Energy gap
- cesium metavanadate: 3.1 eV
- cadmium(II) oxide: 0.84 eV
- Ba₃Y₄O₉: 5.59 eV
- PbSbO₂I: 2.48 eV